With a band gap of approximately 1.93 eV, K2Cd2Te3 is a semiconductor.

Take the band gap of Li2Cd3(SeO3)4 to be 4.88 eV.

The conduction band of Cd3As1.32P0.68 lies approximately 0.23 eV above its valence band.

Another example is SrCdSnS4, with a band gap of around 2.05 eV.

CdIn2S4 has a band gap of about 2.28 eV.

Cd4SiSe6 possesses a band gap of around 1.95 eV.